The accepted value for the bandgap of CuTeCl is approximately 1.4 eV.

Re6Se8Cl2 has a 1.58 eV bandgap.

PbCl2 is known to have a bandgap of approximately 4.88 eV.

RbGeCl3 is a wide-gap material with a bandgap of approximately 3.9 eV.

Going from Cs3Bi2Br4.48Cl4.52 to Cs2SnCl4.86Br1.14, the bandgap rises from 2.78 eV to 4.03 eV.